niobium tetratelluride
Forbidden gap: 0 eV

antimony telluride (Sb2Te3)
Forbidden gap: 0.3 eV

ditellurium iodide (Te2I)
Forbidden gap: 0.69 eV

Tl2InGaTe4
Forbidden gap: 0.88 eV